## InAs (F-43m, 4 K): Slope of the direct band gap of In(1-x)Al(x)As with Al fraction x at 4 K, for x from 0.45 to 0.54; positive means the gap widens as Al replaces In
Experimental results
value: 2.22 eV per unit Al fraction